{"formula": "Eu2SiS4 (P21/m)", "source": "experimental", "unit cell": "23.94 Å³ per atom"}
{"formula": "C12H2AgCl2N4 (P2/c, 110 K)", "source": "experimental", "unit cell": "12.97 Å³ per atom"}
{"formula": "C4H4N6O5 (P21/c)", "source": "experimental", "unit cell": "b = 15.85 Å"}
{"formula": "SrCo2P2 (I4/mmm, uncollapsed tetragonal ThCr2Si2-type, 300 K)", "source": "experimental", "unit cell": "a = 3.794 Å, c = 11.612 Å"}
{"formula": "YbPt3 (Pm-3m)", "source": "experimental", "unit cell": "a = 4.032 Å, 16.39 Å³ per atom"}
{"formula": "BH4N (Pbcm, 180 K)", "source": "experimental", "unit cell": "a = 4.383 Å, b = 12.193 Å, c = 11.18 Å, 8.30 Å³ per atom"}
{"formula": "La3InNiS7 (P63, 173 K)", "source": "experimental", "unit cell": "a = 10.147 Å, c = 6.283 Å, 23.34 Å³ per atom"}
{"formula": "Mg2SnS4 (Pnma, 296 K)", "source": "experimental", "unit cell": "a = 12.967 Å, b = 7.511 Å, c = 6.226 Å"}
{"formula": "SrTb2O4 (Pnma, powder, CaFe2O4-type orthorhombic, Pnam setting, 300 K)", "source": "experimental", "unit cell": "a = 10.098 Å, b = 12 Å, c = 3.451 Å"}
{"formula": "Gd3GaN (Pm-3m, powder)", "source": "experimental", "unit cell": "a = 4.8 Å"}
{"formula": "Al2ZnTe4 (I-4)", "source": "experimental", "unit cell": "a = 5.94 Å, c = 12.03 Å"}
{"formula": "Pr2Te4O11 (C2/c)", "source": "experimental", "unit cell": "14.89 Å³ per atom"}